Measured properties

ZrC (Fm-3m, polycrystal): Solid solubility limit of VC in rock-salt ZrC (V replacing Zr), in mol% VC, in ceramics hot-pressed at about 1900 degC; V beyond this amount does not dissolve, so mixing is unfavourable by measurement -> value 1.8 mol% VC